Experiment gives CeNi9Ge4 (I4/mcm, powder, tetragonal) a unit cell of a = 7.97 Å, c = 11.784 Å.
Experiments find that Mg2Ni0.9Co0.1 (P6222) has a unit cell of a = 5.211 Å, c = 13.287 Å.
Experiments find that C2H3O3N (P-1, 150 K) has a unit cell of 9.17 Å³ per atom.
Experiment gives GdN (Fm-3m, film, 79.4 nm) a unit cell of a = 4.983 Å.